compound, source, highest zone-centre phonon [cm⁻¹]
Si0.929Al0.071O1.972H0.016 (P42/mnm), experimental, 949.6
"Ni3V2O8 (Cmce, powder, orthorhombic Kagome-staircase, 300 K)", experimental, 885
LiZnP (F-43m), experimental, 363
"NaSn2As2 (R-3m, rhombohedral layered Zintl phase)", experimental, 228
"LaMnO3 (Pnma, polycrystal, 295 K)", experimental, 612.3
"Rb3NbO8 (I-42m, powder)", experimental, 838
"BaAlGeH (P3m1, powder)", experimental, 1250
"CoCr2O4 (Fd-3m, at 300 K, by Raman spectroscopy)", experimental, 688
"HgTe (F-43m, film, zinc blende, 1.5 K)", experimental, 116
EuO (Fm-3m), experimental, 199.3
"LiNi0.5Mn1.5O4 (Fd-3m, 5 K)", experimental, 644.2
"TiNiO3 (R-3, powder)", experimental, 705
C8H18 (P-1), experimental, 2955
"CuTe2I (P21/c, powder)", experimental, 172
"BiTeBr (P3m1, 300 K)", experimental, 152.2
"Bi2Se1.5Te1.5 (R-3m, rhombohedral tetradymite, mixed Se/Te outer layers)", experimental, 160.6